| Material | E_g (eV) |
|---|---|
| MnCr2O4 | 2.5 |
| Bi2FeCrO6 | 1.5 |